Task: give the experimental result for AlPtU (P-62m, at a low temperature, from the magnetisation, on a single crystal).
Answer: net moment 1.4 μB per formula unit

Task: give the experimental result for CdCr2S4 (Fd-3m, at 2 K, by SQUID magnetometry, on a single crystal).
Answer: net moment 6 μB per formula unit

Q: What net moment has been measured for La2MnNiO6 (P21/c, roughly, at 5 K, from the saturation magnetisation, on a polycrystal)?
A: 5 μB per formula unit.

Task: give the experimental result for LaCo2P2 (I4/mmm, at 2 K, from Arrott plots of the magnetisation, on a single crystal).
Answer: net moment 0.92 μB per formula unit

Q: What net moment has been measured for Tb(HO)3 (P63/m, along c, by magnetisation measurements, on a single crystal)?
A: 9 μB per formula unit.

Q: What net moment has been measured for CoS2 (Pa-3, from the magnetisation, on a single crystal)?
A: 0.93 μB per formula unit.

Q: What net moment has been measured for Ba2FeReO6 (Fm-3m, roughly, by high-field magnetisation)?
A: 3 μB per formula unit.

Q: What net moment has been measured for ScFe2 (P63/mmc, at 4 K, from magnetisation isotherms, on a powder)?
A: 2.3 μB per formula unit.

Q: What net moment has been measured for Y2Ni7 (R-3m)?
A: 0.56 μB per formula unit.

Task: give the experimental result for Ba2FeMoO6 (Fm-3m, give or take 0.1, with Fe on 1.5% of the Mo sites, at 5 K, by SQUID magnetometry, on a polycrystal).
Answer: net moment 3.9 μB per formula unit

Q: What net moment has been measured for YFe2 (Fd-3m, at 4.2 K)?
A: 2.9 μB per formula unit.

Task: give the experimental result for Fe3Si (Fm-3m, roughly).
Answer: net moment 4.8 μB per formula unit